Measured properties

formula	Néel temperature (measured) [K]
Sr2NiMoO6 (I4/m, of the Ni moments, by neutron diffraction, on a powder, for Ni)	81.2
ErCrO4 (I41/a, of the Cr moments, from the heat capacity, on a powder, for Cr)	24.2
Be13Er (Fm-3c, by neutron diffraction)	2.8
InPdU (P-62m, with a ferromagnetic component below 7 K)	20
FePO4 (P3121, by susceptibility, neutrons and Mössbauer spectroscopy, on a powder)	24
Ho2Ru2O7 (Fd-3m, of the Ru moments, by specific heat, on a powder, for Ru)	95
ErFe4Ge2 (P42/mnm, by neutron diffraction, on a polycrystal)	42
Na4IrO4 (I4/m, roughly, by magnetic susceptibility, on a powder)	25
CsPd2F5 (Imma)	38
Ni3TeO6 (R3, roughly, by magnetometry, on a single crystal)	52
TbGePt (Pnma)	15
Dy2BaNiO5 (Immm, from magnetisation and heat capacity, on a polycrystal)	58
SrCoO2.5 (Ima2, by differential scanning calorimetry, on a polycrystal)	537
Ta2VO6 (P42/mnm, give or take 1)	21
NaNiO2 (C2/m, from a peak in the susceptibility, on a powder)	20
LuCrO4 (I41/amd, by magnetic susceptibility)	9.1
CePtGe (Pmmn)	3.4
TmNi2B2C (I4/mmm, of the Tm moments, for Tm)	1.5
SmH2 (Fm-3m, from the magnetic susceptibility)	9
CePtZn (Pnma, by muon spin relaxation, on a polycrystal)	1.75
Mn5Si3 (P63/mcm, on a bulk sample)	99
EuCd2P2 (P-3m1, from the magnetisation, on single crystals)	11
TbB4 (P4/mbm, by neutron diffraction and bulk measurements)	44
Ba2YOsO6 (Fm-3m, by elastic neutron scattering, on a powder)	69.7
HO2Tb (P21/m)	10
LaYbO3 (Pnma, by magnetisation and neutron diffraction, on a powder)	2.4
CaCu2O3 (Pmmn, by neutron diffraction, on a single crystal)	25.7
Cu2SmSn2 (P4/nmm, by resistivity and magnetic measurements)	8
U2N3 (Ia-3, roughly)	90
DyPdSn (Pnma, by magnetic susceptibility)	11.4
GdCu (Pm-3m)	150
CaMn2P2 (P-3m1, by magnetic susceptibility and heat capacity, on a single crystal)	69.8